Reported measurements

- TiSi2 (Fddd, powder, along a): Anisotropy of the compression of C54 TiSi2 up to about 52 GPa: compressibility of the a axis on a relative scale where b is about 5 and c about 4 (a shrinks fastest and c slowest, so c/a and b/a both rise with pressure): value (lab-measured) 6 relative units (a:b:c about 6:5:4)